Values from experiment

Task: give the experimental result for Hf0.93Y0.07O1.965 (Pca21, doped, polar orthorhombic, Pca21 setting).
Answer: unit cell a = 5.22 Å

Task: give the experimental result for MgCoH16Cl4O8 (P-1).
Answer: unit cell 10.8 Å³ per atom

Q: What unit cell has been measured for CsPbCl3 (Pnma, powder)?
A: b = 11.26 Å.

Task: give the experimental result for Ta1.6Zr0.4C0.963 (P-3m1).
Answer: unit cell a = 3.12 Å

Task: give the experimental result for LuH2 (Fm-3m, powder, face-centred cubic (fluorite type)).
Answer: unit cell a = 5.04 Å

Q: What unit cell has been measured for SiO2 (P21/c)?
A: 11.3 Å³ per atom.

Task: give the experimental result for SbSeI (Pnma).
Answer: unit cell a = 8.7 Å, b = 4.13 Å, c = 10.41 Å, 31.1 Å³ per atom

Task: give the experimental result for Co(IO3)2 (P21, powder).
Answer: unit cell a = 10.94 Å, b = 5.09 Å, c = 10.93 Å